By experiment, one obtains for Sr2NiMoO6 (I4/m, at 20 K, by neutron diffraction, on a powder, for Ni) an ordered moment of 1.9 μB.
By experiment, one obtains for Co2Mn0.91Si0.93 (Fm-3m, film, 1.13 nm, (001) face, for Co, 300 K) an ordered moment of 1.2 μB.
By experiment, one obtains for Mn2AlB2 (Cmmm, at 1.6 K, by neutron diffraction, for Mn) an ordered moment of 0.71 μB.
Measurements on Pr2Fe2Se2O3 (I4/mmm, at 1.5 K, by neutron diffraction, on a powder, for Fe) yield an ordered moment of 3.4 μB.
Measurements on LiFeP2O7 (P21, at 1.5 K, for Fe) yield an ordered moment of 4.6 μB.
Measurements on LaNb2CoClO7 (P4/mmm, powder, for Co) yield an ordered moment of 3.5 μB.
By experiment, one obtains for Sr3CoIrO6 (R-3c, powder, for Ir, 4 K) an ordered moment of 0.6 μB.
Measurements on PrMnSi2 (Cmcm, powder, for Pr, 2 K) yield an ordered moment of 2 μB.
By experiment, one obtains for LaOCrAs (P4/nmm, powder, ZrCuSiAs-type tetragonal, for Cr, 300 K) an ordered moment of 1.6 μB.
By experiment, one obtains for CsVCl3 (P63/mmc, for V) an ordered moment of 2 μB.
Measurements on Co(NCS)2 (C2/m, powder, for Co, 1.5 K) yield an ordered moment of 3 μB.
By experiment, one obtains for NdCoAsO (P4/nmm, powder, tetragonal ZrCuSiAs type, for Nd, 0.3 K) an ordered moment of 1.4 μB.
Measurements on CoPO4 (Pnma, powder, for Co) yield an ordered moment of 3.1 μB.
By experiment, one obtains for GePrRu (P4/nmm, by neutron diffraction, for Pr) an ordered moment of 2.4 μB.
By experiment, one obtains for Cr (Im-3m, bcc, spin-density-wave antiferromagnet, for Cr) an ordered moment of 0.59 μB.
Measurements on Cs(MnP)2 (I4/mmm, at 3.5 K, by neutron diffraction, on a powder, for Mn) yield an ordered moment of 2.9 μB.